Table 4. Bandgap of some solids
Material	$E_g$ (eV)
Ca3PbN	0
BaYSi4N7	4.9